As measured, Cr3Si (Pm-3n, (100) face, load 0.015 N) is found to have a nanoindentation hardness of 22 GPa.

In0.96Ag3.04 (P63/mmc, load 0.02 N, 303 K) was studied experimentally, and its nanoindentation hardness equals 1.8 GPa.